As measured, SrNb2O6 (P21/c, powder, 295 K) is found to have a unit cell of a = 7.722 Å, b = 5.594 Å, c = 10.983 Å.

As measured, ZrSnTe (P4/nmm, 300 K) is found to have a unit cell of a = 4.061 Å, c = 8.705 Å.

As measured, UPdSe3 (Pnma) is found to have a unit cell of a = 8.13 Å, b = 8.717 Å, c = 6.271 Å, 22.22 Å³ per atom.

C4H9Br2Si (P-1, 293 K) was studied experimentally, and its unit cell equals 12.40 Å³ per atom.

V2FeAgO7 (P-1, 293 K) was studied experimentally, and its unit cell equals 12.93 Å³ per atom.

BaAgP3O9 (P212121) was studied experimentally, and its unit cell equals a = 5.911 Å, b = 11.068 Å, c = 12.313 Å, 14.38 Å³ per atom.

As measured, BaZnC2N4 (Pbca, 293 K) is found to have a unit cell of a = 6.872 Å, b = 12.025 Å, c = 11.987 Å, 15.48 Å³ per atom.

As measured, SrMg0.884Ga1.116 (P4/nmm) is found to have a unit cell of a = 4.592 Å, c = 7.924 Å.

As measured, Cs2HfMo3O12 (Cc) is found to have a unit cell of 19.41 Å³ per atom.

As measured, LiAlSi (F-43m) is found to have a unit cell of a = 5.931 Å, 17.38 Å³ per atom.

As measured, Rb2Ag4S3 (C2/m, powder) is found to have a unit cell of a = 17.88 Å, b = 4.331 Å, c = 11.849 Å.

BaYFe2O5 (P4/mmm) was studied experimentally, and its unit cell equals a = 3.923 Å, c = 7.565 Å, 12.94 Å³ per atom.

Tl2SnSe3 (Pnma) was studied experimentally, and its unit cell equals a = 8.051 Å, b = 21.24 Å, c = 8.169 Å, 29.10 Å³ per atom.

As measured, C5H2N4Cl2 (P212121, 120 K) is found to have a unit cell of a = 5.572 Å, b = 9.582 Å, c = 13.159 Å, 13.51 Å³ per atom.

As measured, Sr2LuIrO6 (P21/c, powder, 4 K) is found to have a unit cell of b = 5.736 Å.

SmP3H5NO10 (P-1) was studied experimentally, and its unit cell equals 10.75 Å³ per atom.